LaZrO2N has a band gap of 2.8 eV.

The band gap of Ru2Zr is 0 eV, as it is metallic.

OsSiZr has a band gap of 0 eV. It is a metal.

What is the band gap of Zr2Fe? It has none, as it is a metal.

HfZr2 has no band gap: it is a metal.

Zr3Au is metallic, so its band gap is 0 eV.

Ti0.75Zr0.25 is metallic, so its band gap is 0 eV.

NaZrCuS3 is a semiconductor whose band gap is approximately 1.4 eV.